lithium thiogallate (LiGaS2)
Band gap: 4.15 eV

LiTa3(Bi2O7)2
Band gap: 3.5 eV

Li2MnSnSe4
Band gap: 2.03 eV

lithium carbonate
Band gap: 7.5 eV

K3Li2Nb5O15
Band gap: 3.2 eV

lithium bromide
Band gap: 7.6 eV

LiRh
Band gap: 0 eV

trilithium nitride (Li3N)
Band gap: 2.2 eV

Li2BaGeSe4
Band gap: 2.4 eV

Li2ZnGeS4
Band gap: 4.07 eV